CsCuCe2S6
Band gap: 2.0 eV

CsSnCl2.7Br0.3
Band gap: 2.71 eV

CsGeB3O7
Band gap: 5.76 eV

CsPbBrCl2
Band gap: 2.88 eV

cesium titanium iodide (Cs2TiI6)
Band gap: 1.02 eV

cesium antimony bromide (Cs3Sb2Br9)
Band gap: 2.36 eV